Values from experiment

compound & method & unit cell \\
\hline
Pb3O4 (Pbam, 5 K) & experiment & a = 8.463 Å, b = 9.13 Å, c = 6.568 Å, 18.12 Å³ per atom \\
Cu0.65Ga0.62Ge0.385S2 (I-42d) & experiment & a = 5.32 Å, c = 10.159 Å \\
C10H10V (P21/c, 108 K) & experiment & 9.88 Å³ per atom \\
MgH4C4O6 (C2/c, 293 K) & experiment & 9.47 Å³ per atom \\
Cs2PtCl6 (Fm-3m) & experiment & a = 10.185 Å, 29.35 Å³ per atom \\
Ge3Rh5 (Pbam) & experiment & a = 5.42 Å, b = 10.32 Å, c = 3.96 Å \\
C31H19N3 (Cc, 102 K) & experiment & 10.31 Å³ per atom \\
Eu4O4Se3 (P21/c, powder) & experiment & a = 8.404 Å, b = 7.809 Å, c = 12.638 Å \\
MoO3 (Pnma, orthorhombic alpha, Pbnm setting) & experiment & a = 3.97 Å, b = 13.86 Å, c = 3.71 Å \\
UPd2Pb (Fm-3m, polycrystal) & experiment & a = 6.85 Å \\
Si2H6S (Pbcn) & experiment & a = 8.14 Å, b = 14.76 Å, c = 8.68 Å, 14.48 Å³ per atom \\
HfI3 (P63/mcm, powder) & experiment & a = 7.225 Å, c = 6.59 Å \\
CaAl2Si2H4O10 (Pnma, 155 K) & experiment & a = 13.1 Å, b = 5.853 Å, c = 8.766 Å, 8.84 Å³ per atom \\
ZnPt(CN)4 (P42/mcm, 291 K) & experiment & a = 5.359 Å, c = 13.455 Å \\
Th2AlH2.3 (I4/mcm) & experiment & a = 7.701 Å, c = 6.282 Å \\
ZrAu3 (Pmmn, polycrystal) & experiment & c = 4.887 Å \\
FePt (P4/mmm) & experiment & a = 2.722 Å, c = 3.7 Å, 13.70 Å³ per atom \\
ZnWO4 (P2/c, 293 K) & experiment & a = 4.689 Å \\
Fe3N (P6322) & experiment & a = 4.698 Å, c = 4.379 Å \\
Ge3Ru2 (P-4c2) & experiment & a = 5.67 Å, c = 9.184 Å, 14.76 Å³ per atom \\
Re0.60W0.40B2 (P63/mmc) & experiment & a = 2.906 Å, c = 7.588 Å \\
YbMgNi4 (F-43m, polycrystal) & experiment & a = 7.011 Å \\
ErTlS2 (R-3m) & experiment & a = 3.961 Å, c = 22.44 Å, 25.41 Å³ per atom \\
Ti1.02Al1.974Si0.006 (I41/amd) & experiment & a = 3.97 Å, c = 24.315 Å \\